Bandgap
- Sr2IrO4: 0.62 eV
- Zr2Ir: 0 eV
- IrSb2: 0.98 eV
- Ir2La: 0 eV